The valence and conduction bands of Tl4SiS4 are separated by about 2.2 eV. CuTlTe2 has a 0.9 eV energy gap. For thallous bromide (TlBr), $E_g$ = 2.68 eV. What is the energy gap of thallium antimony disulfide (TlSbS2)? It is 1.56 eV. La3Tl has no energy gap: it is a metal. Tl4Sn5S12 is a semiconductor with an energy gap of about 1.51 eV. For Tl2SiS3, $E_g$ = 2.6 eV. UTl3 is a metallic conductor, and has no energy gap. ScTlS2 has a 1.51 eV energy gap. Consider CsTl0.84Cl3, which has an energy gap of 2.5 eV.